The band gap is 3.5 eV for potassium calcium niobate, 0.46 eV for dicalcium plumbide, 1.7 eV for dicalcium cuprate (Ca₂CuO₃), 3.2 eV for calcium magnesium nitride (CaMg₂N₂), 0 eV for CaPd₂P₂, 3.44 eV for Ca0.98Mg0.02TiO3, 12.0 eV for calcium difluoride, 0 eV for CaNi₂As₂, 0.07 eV for CaV₂O₄ and 3.6 eV for tricalcium tungstate (Ca₃WO₆).